| composition | electron–phonon coupling constant, measured |
|---|---|
| Pb1.4Bi0.6Pd (I4/mcm, McMillan) | 0.65 |
| BaRh2 (Fd-3m, McMillan) | 0.801 |
| TaPbSe2 (P-6m2, McMillan) | 0.73 |
| SrGa0.8Al0.2Ge (P6/mmm, McMillan) | 0.54 |